Table 4. Band gap of some solids
Material	Eg (eV)
K2Mg0.5Zn2.5Se4	3.06
potassium triniobate	3.7
potassium fluoride (KF)	10.8
KTaO₃ (perovskite)	3.57
Hg₃K	0
potassium bromide	7.4
K₃Rb₃Zn₄Sn₃Se₁₃	2.6
KCu₄S₃	0
K₂Ag₂SnS₄	2.66
potassium pentadecaphosphide (KP₁₅)	1.8